Some typical values of the forbidden gap are 1.47 eV for Cu₂ZnSiTe₄, 1.62 eV for Cu₃GdS₃, 1.0 eV for MgCu₂O₃, 1.43 eV for Cu2GeS1.8Se1.2, 3.3 eV for SrCu₂O₂, 1.2 eV for CuBi(PSe₃)₂, 2.2 eV for CsCuS₆, 1.0 eV for Cu₃AsS₃, 2.56 eV for Cu₂SiS₃ and 0 eV for Cu₃Al₂.